The accepted value for the band gap of Ca2Sn is 0.9 eV.

For CoSn, the band gap is zero.